Table 6. Band-gap energy of some solids
Material	Eg (eV)
CrAg(PS3)2	1.32
AgHgPS4	2.63
EuNi2P2	0
ZnP2 (P41212)	2.21
CeZn3P3	0.37
tricadmium diphosphide	0.55